Ca2PbO4
Gap: 2.94 eV

CsPbBr2Cl
Gap: 2.57 eV

PbVO3Cl
Gap: 2.25 eV

Ga4Pb4GeS12
Gap: 2.35 eV

Pb2Nb2Se4O15
Gap: 3.15 eV

Ca2Pb
Gap: 0.46 eV

Pb3Nb2O8
Gap: 2.72 eV

CsPb2Br5
Gap: 3.4 eV

Cs4PbBr6
Gap: 3.9 eV

PbCl2
Gap: 4.88 eV